Band gap
- BaZn(SeO₃)₂: 3.8 eV
- CsBa₂Nb₃O₁₀: 3.25 eV